YTiO3 has a 1.0 eV band gap.

Ti2SC is a metallic conductor, and has no band gap.

The band gap is 3.5 eV in CsTi0.5W1.5O6, against 1.82 eV in TiSnO3.

IrTi is a metal (E_g = 0 eV).

Bi4Ti3O12 has a 3.1 eV band gap.

The band gap of Ti0.625Mo0.375 is 0 eV, as it is metallic.

Zn2TiO4 (E_g = 3.44 eV) is a wide-gap material.

Ti0.9532V0.0468O2 is a wide-gap material with a band gap of 3.12 eV.

Ca3Ti2O7 exhibits a band gap of around 3.94 eV.